The band gap is 1.08 eV for PbIn6Te10, 1.48 eV for Pb3Se2Br2, 2.67 eV for PbSbO2Br, 1.59 eV for Pb19As26S58, 2.72 eV for CsPbBr0.9Cl2.1, 0 eV for PbS3Ta, 1.33 eV for CuPbAsS3, 1.75 eV for Sr2PbO4, 5.2 eV for PbClF and 2.33 eV for Pb3.0SBr2.6I1.5.